AgScO2
Energy gap: 3.8 eV

AgIO4
Energy gap: 1.69 eV